Strontium yttrium tantalate (Sr₂YTaO₆) (Eg = 4.7 eV) is a wide-gap material. YMn₂O₅ has a band gap of 1.21 eV.